E_g(CaV₂O₄) = 0.07 eV.

Barium pyrovanadate is a wide-gap material whose band gap is 3.09 eV.

What is the band gap of strontium pyrovanadate? It is 2.97 eV.

Ti0.995V0.005O2's band gap is 3.21 eV.